Values from experiment

## Ce(GaPd)2 (P4/nmm, polycrystal): Rise, per GPa of hydrostatic pressure, of the temperature below which tetragonal CePd2Ga2 distorts to a lower-symmetry structure (linear fit over 0.48-3.00 GPa, intercept 120 K; positive means compression raises the transition temperature)
Measured results
value: 28 K/GPa

## NiO (Fm-3m): Pressure slope dTN/dP of the antiferromagnetic Néel temperature of NiO, which is 523 K at ambient pressure (positive: it rises on compression)
Measured results
value: 7.33 K/GPa

## Pd (Fm-3m): Initial slope dTm/dP of the melting curve of fcc Pd at zero pressure (positive: the melting point rises with pressure), from melting measured up to about 30 GPa
Measured results
value: 45.7 K/GPa

## NaPF6 (Fm-3m): shift of the cubic-to-rhombohedral transition temperature with pressure
Measured results
value: 250 K/GPa

## Y2C3 (I-43d): Slope dTc/dP of the superconducting transition temperature of Y2C3 under hydrostatic pressure below 2 GPa: upper end of the reported range of 0.2 to 0.35 K/GPa (positive means Tc rises with pressure)
Measured results
value: 0.35 K/GPa

## Mg (P63/mmc, powder): Initial slope dTm/dP of the melting temperature of hcp magnesium with pressure, at zero pressure (positive: pressure raises the melting point; uncertainty 5 K/GPa)
Measured results
value: 60 K/GPa